CuSe3Br (E_g = 2.0 eV) is a semiconductor.

The accepted value for the energy gap of MgBr2 is around 8.2 eV.

What is the energy gap of InBr? It is 2.13 eV.

Bi2MoO6 exhibits an energy gap of 2.7 eV.

Bi3In5 is metallic, so its energy gap is 0 eV.

AgBi2 is metallic, so its energy gap is 0 eV.